The bandgap is 2.43 eV for LiMgP, 0.28 eV for MnP4 (C2/c), 0 eV for Mn3P, 0.4 eV for OsP4, 2.21 eV for ZnP2 (P41212), 2.49 eV for CdAg2(PS3)2, 0 eV for TaP, 0 eV for PRhTa, 5.6 eV for In(PO3)3 and 3.3 eV for BPS4.